CoB4O7 (Cmcm) by measurement -> unit cell a = 10.87 Å